BaFMgBi is characterized by an energy gap of around 0.9 eV. With an energy gap of about 12.65 eV, LiCaAlF6 is an insulator. LaS0.108Se0.892F has an energy gap of 2.23 eV. CsF has a 9.9 eV energy gap.